The band gap of vanadium aluminium carbide (V₂AlC) is 0 eV, as it is metallic.

Triniobium aluminide (Nb₃Al) is a metal ($E_g$ = 0 eV).

For aluminum (Al), the band gap is zero.

$E_g$(Ca₃AlSb₃) = 0.65 eV.

AlAu₄ is metallic, so its band gap is 0 eV.

The band gap in FeGa2.724Al0.276 amounts to 0.42 eV.

How wide is the band gap in tristrontium aluminate (Sr₃Al₂O₆)? It's around 6.3 eV.

The band gap of cerium trialuminide (CeAl₃) is 0 eV, as it is metallic.

Silver aluminum ditelluride possesses a band gap of 2.27 eV.

Uranium trialuminide is a metal ($E_g$ = 0 eV).